The energy gap of EuCu2SiS4 is 2.36 eV. Consider OsSi, which has an energy gap of 0.34 eV. Si0.096Ge0.882Sn0.022 is a semiconductor with an energy gap of 0.74 eV. What is the energy gap of SmPt3Si? It has none, as it is a metal. The energy gap of ScRuSi is 0 eV, as it is metallic. How wide is the energy gap in CaMgSi? It's around 0.26 eV.